$E_g$(V2O3) = 0.6 eV. How wide is the bandgap in NaV2O5? It's approximately 0.9 eV.